AgMnO₂ is a semiconductor. Its band gap is 1.43 eV. Manganese(II) fluoride (MnF₂) has a 9.0 eV band gap. What is the band gap of manganese bismuth (MnBi)? It has none, as it is a metal. Manganic oxide possesses a band gap of 0.45 eV. PdMn has no band gap: it is a metal. Going from La₂MnNiO₆ to Cs₂MnP₂Se₆, the band gap rises from 1.4 eV to 2.19 eV. For BaMn₂Sb₂, E_g = 0.41 eV. The accepted value for the band gap of Yb(MnSb)₂ is 0.4 eV. MnO₂ (β) (E_g = 0.26 eV) is a narrow-gap material.